Zr0.75Nb0.25B2 is a metallic conductor, and has no forbidden gap.

With a forbidden gap of about 7.21 eV, Sr₂Mg(BO₃)₂ is an insulator.